$E_g$(NaSc(SeO₃)₂) = 5.5 eV. Discandium trisulfide possesses a band gap of about 2.8 eV.